Band gap
- CeScO3: 2.91 eV
- Ce7Rh3: 0 eV
- Ce3Br(SiS4)2: 2.82 eV
- CeAl2Ga2: 0 eV
- CePt2In7: 0 eV
- Ce(AgGe)2: 0 eV